Gd₄Ti(SeO)₄ is characterized by a bandgap of 0.38 eV. LiNb0.3Ta0.7O3 is characterized by a bandgap of approximately 4.09 eV. For V₅O₉, $E_g$ = 0.2 eV. For LiMgP0.83V0.17O4, $E_g$ = 3.9 eV.